Energy gap
- MgY2S4: 2.38 eV
- yttrium aluminum borate: 7.5 eV
- diyttrium trisulfide: 2.58 eV
- Tl3Y: 0 eV
- yttrium iron garnet (Y3Fe5O12): 2.8 eV
- Rh5Y: 0 eV